Experimental results

Researchers measured Cr2HgS4 (Fd-3m) and found that its electronic permittivity is 8.5.

Researchers measured CuO (C2/c, middle principal value) and found that its electronic permittivity is 6.2.